Tl2SiSe3
Band gap: 2.1 eV

Tl2S5
Band gap: 1.5 eV

TlSbP2S6
Band gap: 2.34 eV

TlNi2S2
Band gap: 0 eV

Tl5Te3
Band gap: 0 eV

InTl
Band gap: 0 eV